Experimental results

[lab-measured] ZnPt (P4/mmm): unit cell = a = 2.864 Å, c = 3.51 Å, 14.40 Å³ per atom
[lab-measured] SmVO3 (Pm-3m): unit cell = a = 3.89 Å, 11.77 Å³ per atom
[lab-measured] CrP3H18C6S6O6 (C2/c, 296 K): unit cell = 12.82 Å³ per atom
[lab-measured] Mn2InSbO6 (R-3, powder, corundum-related, Mg3TeO6 type, trigonal, hexagonal setting, 300 K): unit cell = a = 8.931 Å, c = 10.707 Å
[lab-measured] Ce0.9Nd0.1O1.95 (Fm-3m, 293 K): unit cell = a = 5.432 Å
[lab-measured] Sb2Te2Se (R-3m, 302 K): unit cell = a = 4.188 Å, c = 29.937 Å, 30.32 Å³ per atom
[lab-measured] C9H6O2 (P21, 298 K): unit cell = 10.46 Å³ per atom
[lab-measured] YF3 (Pnma, orthorhombic beta-YF3 type, Pnma setting, 293 K): unit cell = a = 6.367 Å, b = 6.858 Å, c = 4.393 Å
[lab-measured] NaBePO4 (P21/c): unit cell = 10.65 Å³ per atom
[lab-measured] TlMoPO6 (Fddd): unit cell = a = 10.851 Å, b = 12.452 Å, c = 15.872 Å, 14.89 Å³ per atom
[lab-measured] NaV2O5 (Pmn21): unit cell = a = 3.612 Å, b = 4.791 Å, c = 11.329 Å, 12.25 Å³ per atom
[lab-measured] Tb3Si2Ni (Pnma, polycrystal, 298 K): unit cell = a = 11.308 Å, b = 4.131 Å, c = 11.225 Å